For In₃As₂P, $E_g$ = 0.7 eV. For NaSnAs, $E_g$ = 0.65 eV. GaAs0.5Sb0.5 exhibits a band gap of about 0.81 eV. For Cu₃AsSe₄ (I-42m), the band gap is 0.88 eV. It takes 2.23 eV to lift an electron across the band gap of NaAsS₂. The valence and conduction bands of Tl₂Sn(AsS₃)₂ are separated by 1.68 eV.